NiF₂ has an energy gap of 9.0 eV.

YbNi₂Ge₂ is a metallic conductor, and has no energy gap.